formula, source, Ce3+ emission energy [eV]
"CaSc2O4 (Pnma, from the absorption and Stokes shift)", measured, 2.44